For BaCrO4, Eg = 2.63 eV. Ba3NaN is a metal (Eg = 0 eV).